Ca2CdTeO6 is a wide-gap material. Its band gap is approximately 3.9 eV. With a band gap of about 3.24 eV, Bi2Ti4O11 is a wide-gap material. Another example is BaO, with a band gap of 4.0 eV. The band gap of ThSeO is around 1.65 eV.